RbZnAgS₂
Forbidden gap: 2.05 eV

Rb₂Sn₂S₈
Forbidden gap: 2.16 eV